VOCl
Bandgap: 2.0 eV

YbV2BiO8
Bandgap: 2.6 eV